Ca2Ge7O16
Band gap: 5.5 eV

Al0.2Ga1.8O3
Band gap: 4.79 eV